| Crystal | Band gap (eV) |
|---|---|
| CaAs3 | 0.17 |
| calcium nitride | 1.55 |
| Ca2Sb2O2S3 | 2.36 |
| calcium metatantalate (CaTa2O6) | 4.0 |
| calcium indium sulfide | 1.98 |
| Ca6SiGeO2 | 0.84 |